Band-gap energy
- CsGaS3: 2.78 eV
- CsCdYSe3: 2.54 eV
- CsCuS6: 2.2 eV
- CsZr0.5W1.5O6: 3.5 eV
- Cs2SnI5.28Br0.72: 1.29 eV
- Cs3Bi2Br6.75Cl2.25: 2.67 eV
- Cs2MgGe3Se8: 2.04 eV
- Cs2NaYI6: 3.65 eV
- CsCuBr3: 1.8 eV
- Cs2In2Cl6: 3.0 eV